Table 4. Bandgap of some solids
Material	$E_g$ (eV)
Sr18Ge9O5S31	3.61
CsGdZnS3	3.7
ZrSSe	1.46
La2Sb	0
cesium antimony bromide	2.36
cesium antimonide (Cs3Sb)	1.6
Tl3SbS3	1.8
Sr3AlSb3	0.7
Ga0.2In0.8Sb	0.23
antimony(III) fluoride	4.3